| Material | Eg (eV) |
|---|---|
| LiF | 13.7 |
| LiZnN | 1.98 |
| Li2O | 8.0 |
| Li0.5Ag0.5GaSe2 | 2.2 |